CsEuBr₃ is a semiconductor whose band gap is 2.9 eV. Consider RbSn₂Br₅, which has a band gap of 3.08 eV. How wide is the band gap in BiOBr0.875I0.125? It's 2.0 eV. E_g(PbBr₂) = 4.23 eV. Take the band gap of RbPb₂Br₄I to be about 2.94 eV. Cs₂Au₂Br₆ (E_g = 1.6 eV) is a semiconductor. For Cs3Bi0.96Sb1.04Br9, the band gap is approximately 2.47 eV. How wide is the band gap in SrIBr? It's about 5.7 eV. It takes about 2.0 eV to lift an electron across the band gap of Pb₇S₂Br₁₀. Cs₂AgTlBr₆ has a band gap of around 0.95 eV.